Co(MoS2)2 (Cc, of the Co moments, by neutron diffraction, on a powder, for Co) by measurement -> magnetic order antiferromagnetic
NdB6 (Pm-3m, collinear, of type I, with k = (0, 0, 1/2), at low temperature) by measurement -> magnetic order antiferromagnetic
GdRh (Pm-3m, at 4.2 K, by magnetic measurements) by measurement -> magnetic order ferromagnetic
ZnCr2Se4 (I41/amd, powder, tetragonal distorted spinel) by measurement -> magnetic order antiferromagnetic
CoSbS (Pbca, by magnetic susceptibility, on a single crystal) by measurement -> magnetic order none
NaNiF3 (Pnma, in a G-type pattern, by neutron diffraction, at low temperature) by measurement -> magnetic order antiferromagnetic
Fe3O4 (Fd-3m, with the tetrahedral and octahedral sites' moments antiparallel) by measurement -> magnetic order ferrimagnetic
Ca2MnWO6 (P21/c, by neutron diffraction, on a polycrystal) by measurement -> magnetic order antiferromagnetic
Fe2GdGe2 (I4/mmm, of the Gd moments, down to 1.8 K, by magnetisation and heat capacity, on a single crystal, for Gd) by measurement -> magnetic order antiferromagnetic
O7SbTb3 (Cmcm, by magnetic susceptibility, at low temperature) by measurement -> magnetic order antiferromagnetic
BaNi9P5 (P63/mmc) by measurement -> magnetic order none
Mn23Tb6 (Fm-3m, from the saturation moments) by measurement -> magnetic order ferrimagnetic
EuPd3 (Pm-3m, on single crystals and polycrystals) by measurement -> magnetic order none
ErCrO4 (I41/amd, by neutron depolarisation, on a powder, at low temperature) by measurement -> magnetic order ferromagnetic
PuRh2 (Fd-3m, down to 2 K, by magnetic susceptibility) by measurement -> magnetic order none
MnSn2 (I4/mcm, by magnetic and transport measurements) by measurement -> magnetic order antiferromagnetic